With a band gap of approximately 3.6 eV, Sr2MgWO6 is a wide-gap material. Going from Sr4V2(Se2O7)3 to SrMnGe2O6, the band gap rises from 2.66 eV to 3.39 eV. Ba0.4Sr0.6Nb2O6 has a band gap of 3.35 eV.